Sr₂ZnMoO₆ (Eg = 2.7 eV) is a semiconductor.

The band gap is 4.9 eV in Yb₂O₃, against 3.12 eV in Ba₂SrSc₂Cu₂S₂O₅.

With a band gap of 7.0 eV, Ca₁₂Al₁₄O₃₃ is an insulator.